Table 9. Band-gap energy of some solids
Material	Eg (eV)
Li2CdSiS4	3.76
Cs2CdGe3S8	3.38
CdIn2Se2S2	1.95
Na6CdS4	2.92